It takes around 2.4 eV to lift an electron across the energy gap of LiLa3SnS7. The energy gap of CuGaSSe is about 2.08 eV.